SrTmCuS3 (E_g = 2.57 eV) is a semiconductor.

SrRbFe4As4 has a band gap of 0 eV. It is a metal.

The valence and conduction bands of Ba0.4Sr0.6Nb2O6 are separated by approximately 3.35 eV.

Sr2CeIrO6 exhibits a band gap of about 0.3 eV.

What is the band gap of strontium orthostannate? It is 4.6 eV.

Strontium tantalum oxynitride (SrTaO2N) is a semiconductor whose band gap is 2.1 eV.

SrHgSnS4 has a band gap of 2.72 eV.

Sr2SiS4 has a band gap of around 4.35 eV.

Sr2MnGe2O7 (E_g = 3.5 eV) is a wide-gap material.

Strontium selenide has a band gap of 3.81 eV.